CuRhO2 exhibits a bandgap of approximately 1.9 eV. Sc3Rh has no bandgap: it is a metal. Zinc rhodate (ZnRh2O4) has a bandgap of 2.2 eV. LaRh3B has a bandgap of 0 eV. It is a metal.